Laboratory data

| formula | value [mol% SiO2], experimental |
|---|---|
| SiO2 (P42/mnm): Ge-rich limit of the miscibility gap in rutile-type (Si,Ge)O2 at 9 GPa and 1200 °C: the greatest share of SiO2 that dissolves in rutile-type GeO2 (argutite) at that temperature; it is smaller at both lower and higher pressure | 25.2 |